The accepted value for the band gap of ScTlS₂ is 1.51 eV.

With a band gap of approximately 3.0 eV, Mg(ScS₂)₂ is a semiconductor.

ScPdSb (Eg = 0.23 eV) is a narrow-gap material.

What is the band gap of Ba₃Sc₂Ag₂Se₂O₅? It is approximately 2.58 eV.